caesium metavanadate
Band gap: 3.1 eV

Sm4Se3O4
Band gap: 1.9 eV